Gap
- AgBi3S5: 0.6 eV
- Cs3Bi2Cl9: 3.28 eV
- BiOCl: 3.22 eV
- Bi3SbO7: 2.71 eV
- AgBiO3: 0.87 eV
- Bi4O5I2: 2.18 eV
- BaBiBS4: 2.34 eV
- Cu3BiS3: 1.2 eV
- BiTeI: 0.38 eV
- CsBi4Te6: 0.1 eV